Pb2Ge(SeO3)4 is a wide-gap material with a bandgap of 4.1 eV.

Take the bandgap of La4Se3O4 to be around 1.89 eV.

The bandgap of CeV2BiO8 is 1.69 eV.

What is the bandgap of Ti4Co2O? It has none, as it is a metal.

The accepted value for the bandgap of H2O is about 7.4 eV.

NpRh2Sn is a metallic conductor, and has no bandgap.

Al2NpPd5 is metallic, so its bandgap is 0 eV.

Np is a metallic conductor, and has no bandgap.

Al8Fe4Np is a metal (E_g = 0 eV).

Sc3NiC4 has no bandgap: it is a metal.